| Material | Bandgap (eV) |
|---|---|
| UPd₂Al₃ | 0 |
| ScPdSb | 0.23 |
| P₂Pd₃S₈ | 2.12 |
| PdGa₅ | 0 |
| PdSe | 0.2 |
| Pd₄Se | 0 |